The valence and conduction bands of Hg3Te2Cl2 are separated by 2.63 eV.

The valence and conduction bands of Hg2Ta2O7 are separated by about 1.8 eV.

Li2HgSnSe4 possesses a band gap of 1.93 eV.

For PbHg3Ti4O12, $E_g$ = 2.12 eV.

The accepted value for the band gap of BaHgGeSe4 is around 2.49 eV.

The band gap in KHgSbSe3 amounts to around 1.85 eV.